Reported measurements

compound	value (measured) [Al fraction x in Ca(Zn1-xAlx)2]
CaAl2 (Fd-3m): Lowest Al fraction x at which Ca(Zn1-xAlx)2 was found to keep the cubic MgCu2-type structure of CaAl2 (x = 0.9 to 1, so up to about 10% of the Al replaced by Zn); with more Zn, at x = 0.6 to 0.8, it is hexagonal MgNi2-type	0.9